[lab-measured] C14H10 (P21, 295 K): highest zone-centre phonon = 3088 cm⁻¹
[lab-measured] P (Cmce, orthorhombic A17 black phosphorus): highest zone-centre phonon = 467 cm⁻¹
[lab-measured] Hg0.821Cd0.179Se (F-43m): highest zone-centre phonon = 180.1 cm⁻¹
[lab-measured] FeSi (P213, cubic B20): highest zone-centre phonon = 436 cm⁻¹
[lab-measured] NH4SH (P4/nmm, film, crystalline, 140 K): highest zone-centre phonon = 3017 cm⁻¹
[lab-measured] Hg0.8Cd0.2Te (F-43m, 300 K): highest zone-centre phonon = 152 cm⁻¹
[lab-measured] Li2Mn(SO4)2 (P21/c, powder, 295 K): highest zone-centre phonon = 1171 cm⁻¹
[lab-measured] Zn(CoO2)2 (Fd-3m, film): highest zone-centre phonon = 717.8 cm⁻¹
[lab-measured] Zn2PHO5 (P-1): highest zone-centre phonon = 3446 cm⁻¹
[lab-measured] BaTiO3 (P4mm, polycrystal): highest zone-centre phonon = 519 cm⁻¹
[lab-measured] HoMnO3 (Pnma, powder): highest zone-centre phonon = 615 cm⁻¹
[lab-measured] CaTi4(CuO4)3 (Im-3, powder): highest zone-centre phonon = 763.6 cm⁻¹